The forbidden gap is 4.4 eV for mercury(II) chloride and 2.72 eV for CsPbBr0.9Cl2.1.